Experimental results

formula	unit cell (measured)
C8H9Cu2I2N3 (P-1, 223 K)	12.90 Å³ per atom
C12H9BrN2 (P-1, 293 K)	11.11 Å³ per atom